The band gap is 0 eV for Ge₁₀Ir₄Y₅, 0 eV for Pb₃Y, 1.08 eV for Ba₂YGaTe₅, 0 eV for Y, 0 eV for CuY, 0.88 eV for Cu₃YSe₃, 0 eV for Y₂Rh₃Sn₅, 0 eV for YRu₄P₁₂, 7.2 eV for YOF and 0 eV for Y₃Ni.